The bandgap of Ca0.999Eu0.001MgSi2O6 is about 7.9 eV.

The valence and conduction bands of YRuO₃ are separated by 0.07 eV.

It takes approximately 3.95 eV to lift an electron across the bandgap of La3Ga5.5Nb0.5O14.

The bandgap in iron pyroborate amounts to 3.6 eV.

Lithium triborate (LiB₃O₅) has a 7.78 eV bandgap.

Bismuth nickel oxide (BiNiO₃)'s bandgap is 1.1 eV.

Eg(Bi₄O₅I₂) = 2.18 eV.

For Na₂HC₃N₃O₃, the bandgap is around 5.06 eV.

The bandgap in barium calcium tungstate (Ba₂CaWO₆) amounts to around 3.6 eV.

Zirconium titanate is a wide-gap material whose bandgap is approximately 3.65 eV.